With a bandgap of around 2.8 eV, NaIn0.9Fe0.1O2 is a semiconductor.

The conduction band of CuGa0.25In0.75Se2 lies about 1.13 eV above its valence band.

It takes 1.16 eV to lift an electron across the bandgap of Cd3In2Te6.

What is the bandgap of CuInGeSe4? It is 1.26 eV.

What is the bandgap of CeNiIn4? It has none, as it is a metal.

Ti2In5 is a metallic conductor, and has no bandgap.